$E_g$(copper(II) pyrovanadate) = 2.2 eV. Lu0.5Ho0.5VO4 is known to have an energy gap of approximately 3.68 eV.